ZnAl₂Se₄ is characterized by a bandgap of 3.5 eV. LaAl₂Ge₂ is metallic, so its bandgap is 0 eV. AgAlSe₂ has a bandgap of around 2.55 eV. Ce₃Al has no bandgap: it is a metal.